For cuprous aluminum tetrabromide, the band gap is 4.39 eV.

Cu1.1Al0.9Se1.9 has a band gap of approximately 2.61 eV.

The band gap of triiron aluminide (Fe₃Al) is 0 eV, as it is metallic.

Aluminum antimonide has a 1.6 eV band gap.

Li₃AlP₂ (Eg = 2.75 eV) is a semiconductor.

For Co₂CrAl, the band gap is zero.